Some typical values of the band gap are 1.6 eV for Pb₄SeBr₆, 2.17 eV for K₂TeBr₆, 4.03 eV for Cs2SnCl4.86Br1.14 and 2.83 eV for La₃AsS₅Br₂.